Measured properties

Researchers measured Cu3SbS4 (I-42m, roughly, at room temperature, by diffuse reflectance, on a polycrystal) and found that its optical gap is 0.9 eV.
When WSe2 (P63/mmc, monolayer, photoluminescence, 300 K) is measured, the optical gap is 1.7 eV.
Researchers measured NaCu2O2 (Pnma, for light polarised along the Cu²⁺ chains, between 7 and 300 K, by spectroscopic ellipsometry, on a single crystal) and found that its optical gap is 2.2 eV.
When Cd0.95Cu0.05O (Fm-3m, film, Kubelka-Munk direct Tauc plot) is measured, the optical gap is 2.3 eV.
When La0.33Y0.67H3 (Fm-3m, fit of optical transmission edge) is measured, the optical gap is 2.3 eV.
Researchers measured C24H14N2O2S2 (P21/c, film, UV-Vis absorption) and found that its optical gap is 1.8 eV.
Researchers measured FeCuO2 (R-3m, at an unstated temperature) and found that its optical gap is 1.5 eV.
Researchers measured Cd0.94Ga0.06O (Fm-3m, film, optical transmission) and found that its optical gap is 3.1 eV.
When Cs2TiI6 (Fm-3m, powder, indirect optical onset) is measured, the optical gap is 1.0 eV.
Researchers measured WS2 (P63/mmc, monolayer, photoluminescence) and found that its optical gap is 2.0 eV.
Researchers measured DyCrO3 (Pnma, from a Tauc plot for a direct gap, at an unstated temperature, by diffuse reflectance, on a powder) and found that its optical gap is 3.3 eV.
Researchers measured TbO2 (Fm-3m, for charge transfer from O 2p to Tb 4f, at an unstated temperature, by diffuse reflectance) and found that its optical gap is 2.0 eV.
When PdSeO3 (P21/m, nanostructure, 2 layers, UV-vis absorption) is measured, the optical gap is 2.7 eV.
Researchers measured YTaO4 (P2/c, at an unstated temperature, from absorption and luminescence, on a powder) and found that its optical gap is 5.1 eV.
Researchers measured Cs4PbI6 (R-3c, nanostructure, optical absorption, 298 K) and found that its optical gap is 3.4 eV.
When SnO (P4/nmm, nanostructure, 1 layer, electron energy-loss onset (method as given in a later review)) is measured, the optical gap is 4.2 eV.
When CdSe (P63mc, nanostructure, 1.4 nm, (11-20) face, UV-vis absorption) is measured, the optical gap is 2.8 eV.
When CdAl2S4 (I-4, assuming a direct transition, at 85 K, from optical transmittance and reflectance, on a single crystal) is measured, the optical gap is 3.9 eV.
When Ba1.9Eu0.1MgSi2O7 (C2/c, host exciton peak in synchrotron VUV luminescence excitation, 295 K) is measured, the optical gap is 6.9 eV.
Researchers measured RbLaS2 (R-3m, at room temperature, from photoluminescence excitation spectra, on an Eu-doped single crystal) and found that its optical gap is 3.8 eV.
When Zn3N2 (Ia-3, film, cubic anti-bixbyite, optical transmittance and reflectance) is measured, the optical gap is 1.3 eV.
When BiI3 (R-3, film, rhombohedral R-3, UV-Vis transmittance) is measured, the optical gap is 1.7 eV.
Researchers measured Ca2SnO4 (Pbam, powder, synchrotron photoluminescence excitation maximum, 10 K) and found that its optical gap is 5.1 eV.
Researchers measured Al0.28In0.04Ga0.68N (P63mc, spectroscopic ellipsometry, in the basal plane, 295 K) and found that its optical gap is 3.7 eV.
Researchers measured Y0.995Eu0.005PO4 (I41/amd, extrapolated onset of VUV luminescence excitation spectrum, 300 K) and found that its optical gap is 7.9 eV.
When Sn0.985Y0.015O2 (P42/mnm, nanostructure, UV-Vis absorption) is measured, the optical gap is 3.6 eV.
When Cu2O (Pn-3m, film) is measured, the optical gap is 1.9 eV.
Researchers measured KNb3O8 (Cmcm, at an unstated temperature, on a powder) and found that its optical gap is 3.7 eV.
When LiBO2 (P21/c, vacuum-UV transmission cutoff) is measured, the optical gap is 7.6 eV.
Researchers measured BaCu2SnSe4 (Ama2, roughly, at an unstated temperature) and found that its optical gap is 1.7 eV.
Researchers measured Ce4Se3O4 (Amm2, diffuse reflectance) and found that its optical gap is 1.7 eV.
Researchers measured Bi2Se3 (R-3m, few layer, 2 layers, tetradymite-type, 2 quintuple layers, optical absorption) and found that its optical gap is 0.8 eV.